Band-gap energy
- BiTeCl: 0.7 eV
- CaTe: 4.1 eV